CdAg₂(PS₃)₂ has a 2.49 eV band gap. Another example is Cs₂AgTlCl₆, with a band gap of 1.96 eV. The band gap in Ag₂GeTe₃ amounts to approximately 0.25 eV. What is the band gap of PrAg₂In? It has none, as it is a metal.